- Sn4Pt (Ccce, 100 K): unit cell (experimental) a = 6.4 Å, b = 11.31 Å, c = 6.36 Å
- H9C3NCl (P-1, 293 K): unit cell (experimental) 9.3 Å³ per atom